Values from experiment

[lab-measured] MgO (Fm-3m, 295 K): Poisson's ratio = 0.18
[lab-measured] Mg3Sb1.99Te0.01 (P-3m1): Poisson's ratio = 0.34
[lab-measured] Al0.8Co6.32W0.88 (Pm-3m, 5 K): Poisson's ratio = 0.289
[lab-measured] ReB2 (P63/mmc, polycrystal, 300 K): Poisson's ratio = 0.163
[lab-measured] MgB2 (P6/mmm, ceramic): Poisson's ratio = 0.181
[lab-measured] LiI (Fm-3m, 300 K): Poisson's ratio = 0.264
[lab-measured] Mo5Si3 (I4/mcm): Poisson's ratio = 0.278
[lab-measured] Tl (P63/mmc, polycrystal, 295 K): Poisson's ratio = 0.45
[lab-measured] ZnSe (F-43m, polycrystal): Poisson's ratio = 0.306
[lab-measured] Re (P63/mmc): Poisson's ratio = 0.3
[lab-measured] LiYF4 (I41/a): Poisson's ratio = 0.31
[lab-measured] TmPO4 (I41/amd, polycrystal, 98% dense): Poisson's ratio = 0.303